| Crystal | Band gap (eV) |
|---|---|
| Rb₂Ag₂GeSe₄ | 1.83 |
| cobalt monogermanide (CoGe) | 0 |
| CsSmGeSe₄ | 2.2 |
| La₃Ge₂S₈I | 3.1 |
| MnCu₂GeSe₄ | 1.48 |
| cadmium germanium diphosphide (CdGeP₂) | 1.8 |
| Na₂Ga₂GeS₆ | 3.29 |
| SrMnGe₂O₆ | 3.39 |
| Pb₂Ge(SeO₃)₄ | 4.1 |
| Mg2Ge0.6Si0.4 | 0.75 |